For In3Sn, the band gap is zero.

Another example is Pb0.85Sn0.15Te, with a band gap of approximately 0.11 eV.

With a band gap of 0.5 eV, CuCrSnSe4 is a semiconductor.

For Li2SnTeO6, E_g = 4.0 eV.